For Sr2YNbO6, E_g = 3.9 eV. The bandgap of NbS2 is 0 eV, as it is metallic. For Nb5Ga3, the bandgap is zero. SbNbO4 is known to have a bandgap of 3.1 eV.